Table 9. Forbidden gap of some solids
Material	E_g (eV)
cesium cadmium bromide (CsCdBr3)	4.1
bismuth thiobromide	1.88
CsPbBr1.2Cl1.8	2.65
BiOBr0.875I0.125	2.0
BaBrI	5.58
Bi2BrIO2	1.86
Y2C2Br2	0
H4Pb3C4Br4O4	3.71
bismuthyl bromide (BiOBr)	2.75
lead bromide (PbBr2)	4.23